MgTi2O5 possesses a band gap of around 3.6 eV.

GeIrTi has a band gap of 0 eV. It is a metal.